Band gap
- In3As2P: 0.7 eV
- InAs0.66P0.34: 0.7 eV